The bandgap is 0 eV for UCo2Ge2, 0 eV for UPd2Ga, 0 eV for UN, 0 eV for UCo2, 0 eV for UGa3, 0.27 eV for U3Ni3Sb4, 0 eV for U2PtC2, 0 eV for U3Au3Sn4, 0 eV for AlNiU and 0 eV for USi3.